E_g(Bi₂ZnOB₂O₆) = 3.03 eV. The accepted value for the band gap of CsIn0.33W1.67O6 is around 3.5 eV. Er₂Ti₂S₂O₅ (E_g = 1.94 eV) is a semiconductor. It takes about 3.0 eV to lift an electron across the band gap of LiBi₄Nb₃O₁₄. E_g(Eu₂MnGe₂S₆O) = 2.34 eV. The accepted value for the band gap of CsIO₃ is 4.2 eV.